The band gap in Sr₃GeOS₄ amounts to approximately 4.1 eV.

Take the band gap of Sr₂V₂O₇ to be 2.97 eV.